Band gap
- Cd4SiS6: 2.75 eV
- CdSiAs2: 1.55 eV
- BaCdGeSe4: 1.77 eV
- Ca2CdAs2: 1.0 eV
- CsCdBr3: 4.1 eV
- CdGaInS4: 2.58 eV